Some typical values of the band gap are 2.89 eV for NaInS1.5Se0.5, 3.08 eV for PbGa₄S₇, 2.82 eV for Ce₃Br(SiS₄)₂ and 1.05 eV for PbSnS₂.